With a bandgap of about 4.39 eV, Cd3Se3O10 is a wide-gap material. CsGaSe3 exhibits a bandgap of about 2.17 eV.